Table 7. Energy gap of some solids
Material	E_g (eV)
LSO (Lu2SiO5)	6.6
CuNb3O8	1.3
La3TaO7	4.6
Te2P2O9	4.3
Sb4Br2O5	3.4
samarium dititanate	3.5